C14H10 is characterized by a bandgap of 3.9 eV.

$E_g$(cysteine) = 4.68 eV.

The valence and conduction bands of Cu2PHO5 are separated by approximately 3.2 eV.

C26H16 exhibits a bandgap of about 1.4 eV.

What is the bandgap of palladium monohydride? It has none, as it is a metal.

Another example is Ag8GeS6, with a bandgap of about 1.39 eV.